NH4Zn2BO3Cl2's bandgap is approximately 6.53 eV. MgZn2 has no bandgap: it is a metal. ZnAs2 (Eg = 0.92 eV) is a semiconductor. Cu2ZnSiTe4 has a 1.47 eV bandgap. The bandgap of ZnSe (2.7 eV) is narrower than that of Sr2Ni0.8Zn0.2TeO6 (3.76 eV). Cu2ZnSnSe4 has a bandgap of around 1.0 eV. IrZn2 has a bandgap of 0 eV. It is a metal. ZnTm2S4 has a 3.6 eV bandgap. Take the bandgap of Sr2Ni0.2Zn0.8TeO6 to be around 4.05 eV.